Tl₂Ge₂Se₅ ($E_g$ = 2.0 eV) is a semiconductor.

How wide is the band gap in CsTl0.84Cl3? It's about 2.5 eV.

The band gap of Tl₄SnSe₄ is approximately 1.5 eV.

Tl₂Sn(AsSe₃)₂ ($E_g$ = 1.08 eV) is a semiconductor.

Tl₃AsS₄ has a 1.8 eV band gap.

How wide is the band gap in Tl₂SiSe₃? It's about 2.1 eV.

Tl₆SI₄ possesses a band gap of 2.04 eV.

LaTl₃ is a metal ($E_g$ = 0 eV).

For CdTl₂Se₄, $E_g$ = 0.84 eV.

The band gap of Tl₃Y is 0 eV, as it is metallic.